In the laboratory, SrCu2(BO3)2 (I-42m, to a monoclinic structure, by an x-ray study) shows a transition pressure of 4.7 GPa. In the laboratory, LaS (Fm-3m, roughly, to the CsCl type, by x-ray diffraction, on a powder) shows a transition pressure of 27 GPa.